What is the band gap of Sr5Ta4O15? It is 4.75 eV.

How wide is the band gap in Ca3Fe2Cl2O5? It's approximately 2.08 eV.

With a band gap of around 2.1 eV, YbFO is a semiconductor.

For lanthanum titanium trioxide, E_g = 0.2 eV.

Bi2Mo0.94W0.06O6 (E_g = 2.56 eV) is a semiconductor.

E_g(Zn2Mo3O8) = 1.9 eV.